| Crystal | Eg (eV) |
|---|---|
| SiP | 1.71 |
| Al₂(FeSi)₃ | 0.18 |
| Si0.046Ge0.945Sn0.009 | 0.7 |
| Ru₂Si₃ (orthorhombic) | 1.08 |